| Material | Forbidden gap (eV) |
|---|---|
| La2Au3Sn6 | 0 |
| Cs2SnCl2.68Br3.32 | 3.55 |
| SnMo6S6Se2 | 0 |
| Li2CoSn3S8 | 1.36 |
| CsSnBrCl2 | 2.42 |
| Tl2Sn2S5 | 1.17 |
| PtSn4 | 0 |
| SnSe0.87S0.1I0.03 | 0.93 |
| USnAu | 0 |
| Pb0.83Sn0.17Se | 0.11 |